Eg(lithium metavanadate (LiVO₃)) = 3.1 eV. LaNiAsO has a gap of 0 eV. It is a metal.